magnesium metasilicate (MgSiO3)
Bandgap: 8.8 eV

MgPtSi
Bandgap: 0 eV

magnesium oxide
Bandgap: 7.8 eV

magnesium silicon arsenide
Bandgap: 1.83 eV